For TiNi2Al, the band gap is zero.

Li0.016Ni0.984O has a band gap of about 3.85 eV.

ScNiSb ($E_g$ = 0.38 eV) is a narrow-gap material.

Nickel trialuminide is a metal, with no band gap.

La2MnNiO6 is a semiconductor. Its band gap is about 1.4 eV.

For Cu0.75Ni0.25, the band gap is zero.